Some typical values of the gap are 3.65 eV for Li2Nd2Ti3O10 and 3.98 eV for Li2HfTeO6.